Table 3. Energy gap of some solids
Material	E_g (eV)
Ba2Hf0.96Zr1.04S6	1.92
BaSiN2	4.1
Ba2ThS6	2.46
BaGe3	0
BaBiClO2	3.71
Ba2Cd2Cu2S5	2.21
BaHgSnSe4	1.98
BaZrS3	1.81
Ba2As2Se5	1.45
Ag2BaGeS4	2.12